Measured properties

formula & method & unit cell \\
\hline
SnO2 (P42/mnm, nanostructure) & experiment & a = 4.756 Å, c = 3.192 Å \\
NiCrO4 (Cmcm, powder) & experiment & a = 5.484 Å, b = 8.22 Å \\
C51H33Cl3O4S4 (P1, 150 K) & experiment & 11.00 Å³ per atom \\
Cs2Li2TiO4 (P-1, powder) & experiment & b = 5.945 Å, c = 5.826 Å \\
SbPd (P63/mmc) & experiment & a = 4.075 Å, c = 5.591 Å, 20.10 Å³ per atom \\
Mg3N2 (Ia-3, powder) & experiment & a = 9.953 Å \\
KBe3ZnF9 (P-6c2) & experiment & a = 6.583 Å, c = 9.623 Å, 12.90 Å³ per atom \\
Rb3TaO8 (I-42m, powder) & experiment & a = 7.05 Å, c = 8.05 Å \\
Mg3V2O8 (Cmce, powder, orthorhombic) & experiment & a = 6.065 Å, b = 11.442 Å, c = 8.316 Å \\
TbRhIn5 (P4/mmm, tetragonal HoCoGa5-type) & experiment & a = 4.595 Å, c = 7.418 Å \\
Li3GaB2O6 (P-1) & experiment & 9.46 Å³ per atom \\
Sb6Pb6S17 (P21212) & experiment & a = 15.328 Å, b = 23.054 Å, c = 4.04 Å, 24.61 Å³ per atom \\
BaAlF5 (P212121) & experiment & a = 4.933 Å, b = 5.605 Å, c = 13.717 Å, 13.55 Å³ per atom \\
SmFe0.5Ru0.5AsO0.85F0.15 (P4/nmm, tetragonal ZrCuSiAs-type (1111), 300 K) & experiment & a = 3.996 Å, c = 8.34 Å \\
C6H7O3NS (P21/c, 120 K) & experiment & 9.46 Å³ per atom \\
TmB2Ru3 (P6/mmm) & experiment & a = 5.461 Å, c = 3.012 Å, 12.97 Å³ per atom \\